What is the bandgap of RhY3? It has none, as it is a metal.

The bandgap of YMg2Cu9 is 0 eV, as it is metallic.

The bandgap of BaYSi4N7 is 4.9 eV.

For Rh2Y3, the bandgap is zero.